KInSn2S6
Bandgap: 2.17 eV

Na2KSb
Bandgap: 1.0 eV

KCeSe4
Bandgap: 1.59 eV

K3Sm(AsS4)2
Bandgap: 2.2 eV